PrPt₂B₂C is a metal, with no band gap. PrLuSe₃ is a semiconductor. Its band gap is 1.56 eV. PrFe₄As₁₂ is metallic, so its band gap is 0 eV. It takes around 0.25 eV to lift an electron across the band gap of Pr₂Ru₂O₇.